ScV0.5P0.5O4
Bandgap: 3.46 eV

Y3Al5O12
Bandgap: 6.5 eV

LaMnO3
Bandgap: 1.1 eV

LiVCuO4
Bandgap: 2.15 eV

LiAg3(RuO3)2
Bandgap: 0.1 eV

Sm2Ti2S2O5
Bandgap: 2.0 eV